Band gap
- MoH2Te2O8: 3.39 eV
- BiCuOS0.5Se0.5: 0.89 eV
- CaTaO2N: 2.4 eV
- ZrSiO4: 6.5 eV
- K2Fe4O7: 1.44 eV
- Nb0.78Ta0.22CuO3: 1.97 eV